Consider ferrous sulfide (FeS), which has a forbidden gap of approximately 0.1 eV.

What is the forbidden gap of YbFe₄P₁₂? It has none, as it is a metal.

EuFe₂P₂ has a forbidden gap of 0 eV. It is a metal.

YFe₄P₁₂ has no forbidden gap: it is a metal.